Mg(ScS2)2 is a semiconductor whose band gap is 3.0 eV. ScC is a metal, with no band gap. ScP (Eg = 1.1 eV) is a semiconductor. BaSr2Sc2Cu2S2O5 is a wide-gap material whose band gap is 3.21 eV.